Laboratory data

Measurements on CoNiPt2 (P4/mmm) yield a unit cell of a = 2.697 Å.

Measurements on C7H2F3N2 (P-1, 100 K) yield a unit cell of 11.05 Å³ per atom.